Table 8. Bandgap of some solids
Material	E_g (eV)
CePtAl3	0
Ce3Sn	0
CsCuCe2S6	2.0
CeIr5	0
CeNi2	0
Ce2RhIn8	0